Values from experiment

Task: give the experimental result for Si3N4 (Fd-3m, powder, cubic spinel (gamma)).
Answer: bulk modulus 308 GPa

Q: What bulk modulus has been measured for CrB2 (P6/mmm, powder)?
A: 230 GPa.

Task: give the experimental result for CuFeS2 (I-42d, powder, chalcopyrite, tetragonal).
Answer: bulk modulus 70 GPa

Task: give the experimental result for Fe2O3 (R-3c, corundum type (alpha)).
Answer: bulk modulus 225 GPa

Task: give the experimental result for Mg0.73Fe0.27O (Fm-3m, 300 K).
Answer: bulk modulus 154 GPa

Q: What bulk modulus has been measured for I (Cmce, give or take 0.5, by x-ray diffraction under compression, on a single crystal)?
A: 8.1 GPa.

Q: What bulk modulus has been measured for FeTiO3 (R3c, powder)?
A: 182 GPa.

Q: What bulk modulus has been measured for Sm2O3 (Ia-3, powder)?
A: 149 GPa.